$E_g$(Bi₆Fe₂Ti₃O₁₈) = 2.5 eV. BiI0.3Br0.7 is known to have a band gap of 0.2 eV.